Some typical values of the bandgap are 0 eV for Zr5Si3, 3.04 eV for copper zinc silicon sulfide, 2.3 eV for osmium sesquisilicide, 9.0 eV for silicon(IV) oxide (SiO2), 4.35 eV for Si3(BiO3)4 and 1.3 eV for barium silicide (BaSi2).